| Crystal | E_g (eV) |
|---|---|
| Ca6Sb0.94Bi1.06N2 | 1.1 |
| Ca2InSbO6 | 4.5 |
| calcium tantalum oxynitride | 2.4 |
| Cd0.5Ca0.5O | 2.83 |
| Ca6SiGeO2 | 0.84 |
| CaFeSeO (Pnma) | 1.83 |